Na3BiO4 is a semiconductor with a bandgap of about 2.61 eV. The bandgap in Gd2Ti2S2O5 amounts to about 1.88 eV.